Ba₂MgMoO₆ has a band gap of around 2.7 eV.

YMoB₄ is a narrow-gap material. Its band gap is about 0.28 eV.

LiMo₆S₈ is a metal ($E_g$ = 0 eV).

Y₂Mo₄O₁₅ exhibits a band gap of approximately 3.5 eV.

With a band gap of about 4.25 eV, Pb₂MoO₅ is a wide-gap material.

Mo0.5Ru0.5 has a band gap of 0 eV. It is a metal.